compound, source, standard entropy [J/(mol K)]
"CsBO2 (R-3c, 298.15 K)", experimental, 104
"CoCl2 (R-3m, 298.15 K)", experimental, 109.2